When CsGaSe3 (P21/c, powder, monoclinic, one-dimensional chains with diselenide units, P21/c setting, 293 K) is measured, the unit cell is a = 7.662 Å.

Researchers measured PH5AuC5ClO (Fdd2, 103 K) and found that its unit cell is a = 25.157 Å, b = 27.324 Å, c = 4.136 Å, 12.69 Å³ per atom.

When PbS0.84Se0.16 (Fm-3m) is measured, the unit cell is a = 5.966 Å.

When SbSeI (Pnma, film) is measured, the unit cell is a = 8.681 Å, b = 4.124 Å, c = 10.4 Å.

When Ca5(PO4)3OH (P63/m, powder, hexagonal apatite) is measured, the unit cell is a = 9.423 Å, c = 6.888 Å.

Researchers measured H11C5S2N5 (P21/c, 296 K) and found that its unit cell is 10.21 Å³ per atom.

Researchers measured Ru (P63/mmc) and found that its unit cell is a = 2.704 Å, c = 4.282 Å, 13.55 Å³ per atom.

Researchers measured Mn0.456Fe1.544AlB2 (Cmmm) and found that its unit cell is a = 2.929 Å, b = 11.019 Å, c = 2.888 Å.